Pb2Nb2Se4O15 is a wide-gap material. Its band gap is approximately 3.15 eV. The band gap in SrTa2O6 (orthorhombic) amounts to 4.4 eV. The band gap of bismuth orthotantalate is about 2.7 eV. For Pb4(BO3)2SO4, the band gap is 3.65 eV. The valence and conduction bands of Y3GaO6 are separated by 5.49 eV. Lu0.5Pr0.5VO4 is a wide-gap material. Its band gap is approximately 3.21 eV.